Experimental results

compound, source, linear thermal expansion coefficient [10⁻⁶/K]
"Ti4AlN3 (P63/mmc, powder, in the basal plane, 298 to 1073 K)", lab-measured, 8.3
"Y3Al5O12 (Ia-3d, 295 to 1673 K)", lab-measured, 8.9
"Y2.94Ca0.06GaO6 (Cmc21, 97.61% dense, 295 to 1273 K)", lab-measured, 11
"Tm4Hf3O12 (Fm-3m, 300 to 1473 K)", lab-measured, 9.6
"Al2TiO5 (Cmcm, pseudobrookite, (Cmcm setting, along c, 293 to 873 K)", lab-measured, 20
"Fe3Al2Si3O12 (Ia-3d, 295 K)", lab-measured, 5.3
"Zr2Co0.784Ni0.216 (I4/mcm, along c, 303 to 573 K)", lab-measured, -4.6
"Na0.94Ti0.5Ni0.5O2 (R-3m, along c, 300 K)", lab-measured, 16
"TaC0.98 (Fm-3m, 300 to 1200 K)", lab-measured, 6.6
"Zn (P63/mmc, 293 K)", lab-measured, 30
"TiB2 (P6/mmm, polycrystal, along c, 298 to 1023 K)", lab-measured, 8.7
"SiC (F-43m, 300 K)", lab-measured, 2.8
"Ba (Im-3m, 298 K)", lab-measured, 21
"Mg2SiO4 (Imma, powder, along c, 293 K)", lab-measured, 9.1
"PbMoO4 (I41/a, in the basal plane, 303 to 623 K)", lab-measured, 12
"Mg3.2SbBi0.996Se0.004 (P-3m1, 300 to 700 K)", lab-measured, 23
"Nb2O5 (P2/m, powder, 295 to 1273 K)", lab-measured, 3.7
"Ga2O3 (C2/m, along b, 300 to 700 K)", lab-measured, 3.4
"MoB2 (R-3m, powder, along c, 300 K)", lab-measured, 6.8
"Ni3V2O8 (Cmce, 295 K)", lab-measured, 8
"CsCl (Pm-3m, 298 to 573 K)", lab-measured, 56
"GdVO4 (I41/amd, powder, 303 to 1173 K)", lab-measured, 6.1
"Gd3Ga5O12 (Ia-3d, 295 K)", lab-measured, 7.5
"MoPb2O5 (C2/m, powder, along c, 298 to 1073 K)", lab-measured, 40
"NaAl(SiO3)2 (C2/c, along b, 297 to 1073 K)", lab-measured, 10
"KTa0.63Nb0.37O3 (Pm-3m, 298.15 to 773.15 K)", lab-measured, 6.6
"TiZrF7 (Pm-3m, powder, F-excess cubic ReO3-type, cation-disordered, 300 to 623 K)", lab-measured, 2.7
"Ti3GeC2 (P63/mmc, powder, along c, 298 to 1073 K)", lab-measured, 9.7
"GaN (P63mc, wurtzite, 300 K)", lab-measured, 4.1
"Cu2O (Pn-3m, 283 K)", lab-measured, 0.23
"Ni3Sn4 (C2/m, polycrystal, 293 K)", lab-measured, 14
"Mg3.49Y0.01Sb2 (P-3m1, 303 to 724 K)", lab-measured, 23